Measured properties

Na2SO4 (Fddd, at 589 nm, greatest principal value) by measurement -> refractive index 1.484
Ca2ZnSi2O7 (P-421m, at 589 nm, along c) by measurement -> refractive index 1.657
MoS2 (R3m, 3-layer polytype, at 760 nm, in the basal plane) by measurement -> refractive index 4.6
Al0.363Ga0.637N (P63mc, at 632.8 nm, along c) by measurement -> refractive index 2.286
SiC (P63mc, 6-layer polytype, in the basal plane, 300 K) by measurement -> refractive index 2.5553
AlH2PbO2F3 (P-1, at 589 nm, greatest principal value) by measurement -> refractive index 1.691
Al2O3 (R-3c, along c) by measurement -> refractive index 1.742
Li2BeF4 (R-3, at 589 nm, along c) by measurement -> refractive index 1.319
PbSO4 (Pnma, at 589 nm, middle principal value) by measurement -> refractive index 1.883
N4H4 (Pmna, powder, at 589 nm, greatest principal value) by measurement -> refractive index 1.688
KAg(CN)2 (P-31c, powder, at 589 nm, along c) by measurement -> refractive index 1.602
LiTaO3 (R3c, at 2000 nm, in the basal plane) by measurement -> refractive index 2.1066
Cs2SnCl6 (Fm-3m, powder, at 589 nm) by measurement -> refractive index 1.672
MgF2 (P42/mnm, at 589 nm, along c) by measurement -> refractive index 1.39
HgS (P3221, at 598.5 nm, in the basal plane) by measurement -> refractive index 2.905
Zn0.95Fe0.05Al2O4 (Fd-3m, doped, at 643.8 nm, gahnite) by measurement -> refractive index 1.7959